LaCuGa3
Band gap: 0 eV

LaCrGe3
Band gap: 0 eV

LaFe2As2
Band gap: 0 eV

lanthanum orthotellurate
Band gap: 4.3 eV

LaBS3
Band gap: 3.18 eV

Li2SnS3
Band gap: 2.38 eV